Take the bandgap of ScV0.4P0.6O4 to be about 3.61 eV. CdSc2S4 exhibits a bandgap of approximately 2.3 eV. EuScCuS3 exhibits a bandgap of 1.63 eV. Scandium sesquiselenide is known to have a bandgap of approximately 2.13 eV.